HoMnO3 is a semiconductor with a bandgap of around 1.35 eV.

V5O9 exhibits a bandgap of around 0.2 eV.

SrRuO3 has a bandgap of 0 eV. It is a metal.

For Cu3O4V, the bandgap is approximately 1.17 eV.

Zr4Rh2O has no bandgap: it is a metal.

Si2Al4O4N4 is characterized by a bandgap of around 5.0 eV.